{"formula": "KF (Fm-3m)", "source": "measured", "electronic permittivity": 1.85}
{"formula": "CsBr (Pm-3m)", "source": "measured", "electronic permittivity": 2.83}
{"formula": "SnSe (Pnma, along c, 295 K)", "source": "measured", "electronic permittivity": 16}
{"formula": "GaSe (P-6m2, in the basal plane)", "source": "measured", "electronic permittivity": 7.45}